Laboratory data

## V (Im-3m, polycrystal, 295 K): Highest pressure at which vanadium was still seen as undistorted bcc on room-temperature compression in NaCl; at higher pressure (64 GPa) the pattern is assigned to a rhombohedral R-3m distortion
Experimental results
value: 53 GPa

## KBe2BO3F2 (R32, powder, 295 K): Zero-pressure bulk modulus from a second-order Birch-Murnaghan fit to the cell volume under hydrostatic pressure from ambient to 9.7 GPa (fitted V0 = 320 A^3)
Experimental results
value: 32 GPa

## SnSe2 (P-3m1): Pressure above which compressed SnSe2 turns from insulating to metallic (gap closure) in electrical resistance, under conditions described as non-hydrostatic at that pressure
Experimental results
value: 15.2 GPa

## Ce (Fm-3m, powder): Onset pressure of the transition from collapsed fcc alpha-Ce to Cmcm alpha'-Ce on slow compression at room temperature
Experimental results
value: 5.14 GPa

## Sr(AlSi)2 (P-3m1, powder, 300 K): Resistance of the cell volume to hydrostatic pressure, -V dP/dV at zero pressure (bulk modulus, uncertainty 9 GPa), from a Murnaghan fit of volume against pressure with its pressure derivative left free
Experimental results
value: 64 GPa

## BaLiF3 (Pm-3m): Pressure up to which BaLiF3 was seen to keep its cubic inverse-perovskite structure with no phase transition (the approximate limit of the experiment, so a lower bound on any transition pressure)
Experimental results
value: 50 GPa

## V2O5 (Pmmn, powder): Approximate pressure at which layered alpha-V2O5, on compression, changes to a three-dimensionally linked structure, with the V coordination rising from 5-fold to 6-fold
Experimental results
value: 7 GPa

## LiH2N (I-4): Pressure (approximate) at which tetragonal I-4 alpha-LiNH2 is recovered from the high-pressure beta phase on decompression, against an onset of about 12 GPa on compression. The beta phase's space group was not determined
Experimental results
value: 8 GPa

## MnTe (P63/mmc, powder): Approximate pressure above which hexagonal NiAs-type MnTe transforms on compression to the orthorhombic MnP-type structure: about 20 GPa
Experimental results
value: 20 GPa

## Al (Fm-3m): Pressure above which the bcc phase appears when Al (fcc at ambient pressure) is compressed statically (onset of the hcp to bcc transition in the sequence fcc, hcp, bcc; hcp is still seen at 380 GPa)
Experimental results
value: 360 GPa

## TiH2 (Fm-3m): Upper bound on the pressure at which cubic (Fm-3m) TiH2 transforms to the tetragonal (I4/mmm) phase on compression; the transition occurs at or below this pressure
Experimental results
value: 0.6 GPa

## ZnSe (P63mc): Elastic constant c12, in cubic axes, of ZnSe in the zinc-blende form instead of wurtzite (the zinc-blende value itself, not a difference)
Experimental results
value: 50.6 GPa

## SiO2 (P43212, powder): Approximate hydrostatic pressure at which tetragonal alpha-cristobalite transforms to monoclinic cristobalite II on increasing pressure (reversible, first-order displacive transition)
Experimental results
value: 1.5 GPa

## CdAl2S4 (I-4, powder, 300 K): Approximate pressure at which the defect chalcopyrite phase transforms irreversibly to disordered rocksalt on compression
Experimental results
value: 12 GPa

## BaSi2 (P4332): Lower pressure limit of the cubic SrSi2-type phase of BaSi2, above which it replaces the ambient orthorhombic phase in high-pressure experiments at about 550 to 850-900 degC (lower end of the quoted 1-1.5 GPa)
Experimental results
value: 1 GPa

## Sc (P63/mmc, polycrystal, 297 K): Zero-pressure bulk modulus, -V dP/dV, of hcp Sc from a Birch-Murnaghan fit to its volume under compression at 297 K (hcp phase, below 23 GPa), with the pressure derivative fixed at 4.0
Experimental results
value: 60.2 GPa

## Li (Im-3m, 296 K): Pressure at which bcc Li transforms to fcc on compression at 296 K
Experimental results
value: 6.9 GPa

## GaCuO2 (R-3m): Zero-pressure bulk modulus B0 = -V(dP/dV), from an equation-of-state fit to the measured volume against pressure with the derivative B0' fixed at 3.9
Experimental results
value: 202 GPa

## Sr(FeAs)2 (I4/mmm, along a, 295 K): Incompressibility of the a axis of tetragonal SrFe2As2 under pressure below 8 GPa (±5.9 GPa; positive means a shrinks), from an Eulerian finite-strain fit, against 30.3 GPa for c. Its size implies the volume-like convention, about one third of -dP/dln(a), though the source doesn't state this
Experimental results
value: 256.6 GPa

## Fe3S (I-4, powder): magnetic to nonmagnetic state
Experimental results
value: 18 GPa

## Rb2S (Fm-3m, powder, 295 K): Upper bound on the pressure at which cubic antifluorite Rb2S transforms to the orthorhombic anticotunnite (Pnma) structure on compression at room temperature; the transition lies somewhere between 1 bar and this pressure
Experimental results
value: 0.7 GPa

## ZnSe (P63mc): Elastic constant c12, in cubic axes, of ZnSe in the zinc-blende form instead of wurtzite (the zinc-blende value itself, not a difference)
Experimental results
value: 48.8 GPa

## Y (P63/mmc, powder, 300 K): Pressure at which hcp Y starts to transform to the Sm-type (hR9) structure on compression at 300 K without a pressure medium, in the first of two samples (16 GPa in the other)
Experimental results
value: 14 GPa

## Nb3Te4 (P63/m, powder): Resistance of the unit-cell volume to hydrostatic pressure (not biaxial strain): zero-pressure bulk modulus K0 = -V dP/dV, uncertainty 5 GPa, fitted to X-ray cell volumes from 0 to 40 GPa. Positive means the cell shrinks as pressure rises; no phase transition was seen
Experimental results
value: 70 GPa